[experimental] BiTe (P-3m1, 793 K): Solid-solubility limit of Pb in BiTe at 520 °C: the highest Pb content, in percent of all atoms, to which the BiTe phase field extends along the BiTe-PbTe join (Pb replacing Bi): value = 16.7 at.% Pb